The gap is 2.3 eV for CsSn0.28Ge0.72Br3, 2.99 eV for CuBr, 1.6 eV for Pb4SeBr6, 1.8 eV for Cs2TiBr6, 2.36 eV for Cs2InAgBr6 and 2.47 eV for Cs3Bi0.4Sb1.6Br9.